Al2SiO5 possesses a band gap of approximately 9.4 eV.

Consider Fe2B2O5, which has a band gap of 3.6 eV.

It takes approximately 1.9 eV to lift an electron across the band gap of FeOCl.

It takes around 6.36 eV to lift an electron across the band gap of KSrCO3F.

With a band gap of 0.4 eV, LiNiO2 is a narrow-gap material.

Bi4O7 is a semiconductor with a band gap of around 1.82 eV.

With a band gap of 2.85 eV, Bi2O2(BO2(OH)) is a semiconductor.

The band gap of SiO2 is 9.0 eV.

The band gap of BiMn2O5 is 1.2 eV.

How wide is the band gap in Na2Te3Mo3O16? It's approximately 2.95 eV.